Table 8. Band gap of some solids
Material	E_g (eV)
LiSn	0
SnS0.34Se1.66	1.41
Ca3Ir4Sn13	0
SnSe0.7Te0.3	0.64
Sn7Ru3	0
Sr2SnS3F2	3.06